Table 9. Forbidden gap of some solids
Material	$E_g$ (eV)
Ba2AsSbSe5	1.43
Ba2TeO	2.93
BaGa4Se7	2.64
Ba5In4Te4S7	2.13
Ba3LaNb3O12	4.07
BaTiO3	3.22